- Ga3Np (Pm-3m, roughly, giving way to ferromagnetism at 50 K, by magnetisation, resistivity and Mössbauer measurements, on a polycrystal): Néel temperature (experimental) 65 K